RhV₃ is a metal (E_g = 0 eV). Ta₃Rh has no bandgap: it is a metal. Rhodium diphosphide is characterized by a bandgap of approximately 1.0 eV. Cr₃Rh is metallic, so its bandgap is 0 eV. For Re₂B, the bandgap is zero. What is the bandgap of Re₂Y? It has none, as it is a metal.